The bandgap of Pb₇S₂Br₁₀ is around 2.0 eV. For BiI0.3Br0.7, Eg = 0.2 eV. Going from GdBrH₂ to bismuth oxide bromide, the bandgap rises from 2.66 eV to 2.75 eV.